Some typical values of the band gap are 1.8 eV for K3AgSn3Se8, 2.43 eV for K2Ag2Sn2S6, 3.32 eV for Cs2SnI0.43Cl5.57 and 0.16 eV for Pb0.93Sn0.07Te.